For In4SnSe4, $E_g$ = 1.6 eV. Bi3In5 is a metallic conductor, and has no band gap. UNi2In is a metallic conductor, and has no band gap. Cs2InP2S7 ($E_g$ = 3.24 eV) is a wide-gap material.